When PbFeO3 (Cmcm, powder, charge-ordered orthorhombic perovskite superstructure, for Fe, 2 K) is measured, the ordered moment is 3.8 μB.
When TbGe2Pt (Immm, give or take 0.2, the larger of two sites' moments, in a sine-wave modulation, at 1.5 K, by neutron diffraction, on a powder, for Tb) is measured, the ordered moment is 9 μB.
Researchers measured TbMn2Si2 (I4/mmm, at 4.2 K, by neutron diffraction, on a powder, for Tb) and found that its ordered moment is 8.9 μB.
Researchers measured MnNi3 (Pm-3m, for Mn) and found that its ordered moment is 3.2 μB.
Researchers measured NdAlCo4 (P6/mmm, for Nd, 2 K) and found that its ordered moment is 3 μB.
When CaV2O4 (Pnma, at 4.2 K, by neutron diffraction, on a polycrystal, for V) is measured, the ordered moment is 1.06 μB.
Researchers measured TmNi2B2C (I4/mmm, give or take 0.14, taking the spin-density wave as square, at a low temperature, by neutron diffraction, on a polycrystal, for Tm) and found that its ordered moment is 3.78 μB.
When FeO (Fm-3m, for the composition Fe₀.₉₉O, at 8 K, by neutron diffraction, on a powder, for Fe) is measured, the ordered moment is 4.03 μB.
When MnTiO3 (R-3, at 4.2 K, by neutron diffraction, for Mn) is measured, the ordered moment is 4.55 μB.
When SmMn7O12 (C2/m, powder, monoclinic quadruple perovskite I2/m, for Mn, 1.5 K) is measured, the ordered moment is 3.45 μB.
Researchers measured LuFeO3 (P63cm, for Fe, 6 K) and found that its ordered moment is 2.84 μB.
When Gd3Te2Li3O12 (Ia-3d, powder, for Gd, 2 K) is measured, the ordered moment is 6.73 μB.
Researchers measured CsVI3 (P63/mmc, extrapolated to 0 K, by neutron scattering, for V) and found that its ordered moment is 1.64 μB.
Researchers measured SrTcO3 (Pnma, at a low temperature, for Tc) and found that its ordered moment is 2.13 μB.
When K1.7Fe4O7H0.3 (P-31m, for Fe, 4 K) is measured, the ordered moment is 4.18 μB.
Researchers measured ErTiGe (P4/nmm, give or take 0.2, at 2 K, by neutron diffraction, on a powder, for Er) and found that its ordered moment is 8.6 μB.